SrGe3 is a metal (Eg = 0 eV).

PbGa2GeS6 is a semiconductor. Its band gap is 2.37 eV.

How wide is the band gap in Si0.096Ge0.882Sn0.022? It's around 0.74 eV.

The band gap is 4.68 eV in Zn2GeO4, against 1.8 eV in Ag2GeO3.

The band gap in Ge2Sb2Te5 amounts to 0.5 eV.